RuO2 (P42/mnm, powder): Pressure above which rutile RuO2 transforms (second order, no volume jump) to the orthorhombic CaCl2 type on compression, by powder X-ray diffraction by measurement -> value 11.5 GPa
LuPO4 (I41/amd): Zero-pressure bulk modulus B0 = -V dP/dV of zircon-type LuPO4, from the fall of its cell volume under compression below the 19 GPa transition (uncertainty 4 GPa) by measurement -> value 184 GPa
MgSe (Fm-3m): Pressure at which rock-salt MgSe, on compression, begins to transform continuously to the FeSi-type (B28) structure (uncertainty ±8 GPa) by measurement -> value 99 GPa
KCl (Fm-3m, B1 (NaCl type) to B2 (CsCl type), 300 K): B1 to B2 transition by measurement -> value 2 GPa
AlAs (F-43m, 300 K): Threshold pressure at which zinc-blende AlAs transforms to its opaque high-pressure phase on increasing hydrostatic pressure at 300 K (±0.4 GPa; forward threshold, not the equilibrium pressure) by measurement -> value 12.4 GPa
V3O5 (C2/c): Pressure at which compressed V3O5 undergoes a structural phase transition out of its ambient P2/c form; the authors assume it is the same P2/c to I2/c (space group 15) transition that occurs on heating to 428 K at ambient pressure by measurement -> value 6.2 GPa
Li0.6Sn2As2 (R-3m, trigonal alpha to tetragonal beta): onset of alpha (R-3m) to beta (I4/mmm) transition on compression by measurement -> value 25 GPa
BaTiO3 (Amm2, powder, orthorhombic perovskite, 225 K): orthorhombic to tetragonal, phase coexistence observed by measurement -> value 2.2 GPa